La3Ga5.5Nb0.5O14 has a 3.95 eV band gap.

E_g(Sc₂O₃) = 6.0 eV.